Band gap
- ScB₂: 0 eV
- PdSc: 0 eV
- ScAs: 0 eV
- ScCuCa0.01O2: 3.91 eV
- ScV0.5P0.5O4: 3.46 eV
- Pb₄SeBr₆: 1.6 eV